| Compound | Eg (eV) |
|---|---|
| K3Sb (α) | 1.1 |
| Ca5Al2Sb6 | 0.5 |
| HgSb4S8 | 1.68 |
| Cs3Bi1.34Sb0.66Br9 | 2.49 |
| Gd4GaSbS9 | 2.41 |
| Pb9Sb22S42 | 1.48 |